InPt₃ has no bandgap: it is a metal. The accepted value for the bandgap of Zn₂In₂O₅ is 2.9 eV. With a bandgap of approximately 3.5 eV, CsIn0.33W1.67O6 is a wide-gap material. Ga0.6In0.4As has a 0.9 eV bandgap.